Gap
- Rb2Sn2S8: 2.16 eV
- Cs2SnGeBr6: 1.9 eV
- Li2SnTeO6: 4.0 eV
- Co4La3Sn13: 0 eV
- SnTe: 0.18 eV
- PbSnS3: 1.05 eV